Trilithium tantalate is known to have a band gap of approximately 4.65 eV. The band gap of Rb₆Ta₄S₂₅ is 2.35 eV. How wide is the band gap in Sr₄Ta₂O₉? It's 4.81 eV. Yttrium tantalate is an insulator whose band gap is approximately 5.1 eV. Ag₂Ta₄O₁₁ possesses a band gap of approximately 3.9 eV. Consider bismuth orthotantalate, which has a band gap of 2.7 eV.